Experimental results

In the laboratory, Fe (Im-3m) shows a melting point of 1810 K. In the laboratory, AsF5 (P63/mmc) shows a melting point of 193 K. In the laboratory, MgAu (Pm-3m) shows a melting point of 1420 K. In the laboratory, CaTl (Pm-3m) shows a melting point of 1240 K. According to lab measurements, CsCdCl3 (P63/mmc) has a melting point of 826 K. In the laboratory, Li7Sn2 (Cmmm) shows a melting point of 1050 K. In the laboratory, Cs3LaCl6 (Fm-3m) shows a melting point of 1060 K. According to lab measurements, TlErP2Se6 (P21) has a melting point of 899 K. In the laboratory, Dy2O3 (Im-3m) shows a melting point of 2670 K. According to lab measurements, PrBr3 (P63/m) has a melting point of 958 K. In the laboratory, Tl2S (R3) shows a melting point of 725 K. In the laboratory, C14H14N4O4 (P-1) shows a melting point of 478 K. In the laboratory, ScAu2 (I4/mmm, polycrystal) shows a melting point of 1860 K. In the laboratory, Rb2LaBr5 (Pnma) shows a melting point of 864 K. In the laboratory, BaNaBO3 (C2/m) shows a melting point of 1540 K. According to lab measurements, URe2 (P63/mmc) has a melting point of 2470 K. According to lab measurements, BeO (P42/mnm) has a melting point of 2820 K. In the laboratory, PbWO4 (I41/a, powder) shows a melting point of 1390 K. According to lab measurements, CoB (Pnma) has a melting point of 1730 K. According to lab measurements, Tb2S3 (I-43d, polycrystal) has a melting point of 2030 K. According to lab measurements, KC2N3 (Pnma, powder) has a melting point of 505 K. In the laboratory, B6P (R-3m) shows a melting point of 2390 K. In the laboratory, Pr2O3 (Im-3m) shows a melting point of 2550 K. According to lab measurements, U (Im-3m) has a melting point of 1400 K. According to lab measurements, Sr (Im-3m) has a melting point of 1040 K. According to lab measurements, Gd2Ti2O7 (Fd-3m, polycrystal) has a melting point of 2090 K. According to lab measurements, MnP (Pnma) has a melting point of 1420 K. In the laboratory, CaZn11 (I41/amd) shows a melting point of 997 K. According to lab measurements, SrCl2 (Fm-3m) has a melting point of 1150 K. According to lab measurements, Cu (Fm-3m) has a melting point of 1360 K.